Forbidden gap
- Ga4SnSe7: 2.55 eV
- Cu2BaSnSe4: 1.72 eV
- Cs2CdGe3Se8: 2.49 eV
- CuGaS1.5Se0.5: 2.29 eV